Measured properties

| composition | ordered moment [μB], measured |
|---|---|
| NpOs2 (Fd-3m, polycrystal, for Np) | 0.4 |